Mn(AsO3)2 (P-31m, powder): Component along c* (from one Mn plane to the next) of the propagation vector of the ordered Mn moments in MnAs2O6. The order is incommensurate, k = (0.055, 0.389, 0.136), so the spins within a (0001) plane are not parallel | measured | value 0.136 reciprocal lattice units